Another example is BP, with a band gap of approximately 2.0 eV.

ErB4Rh4 has no band gap: it is a metal.